Table 9. Energy gap of some solids
Material	Eg (eV)
SrZnSnSe4	2.14
In1.2Ga0.8HgSe4	1.79
SiSe2	2.4
PtBiSe	0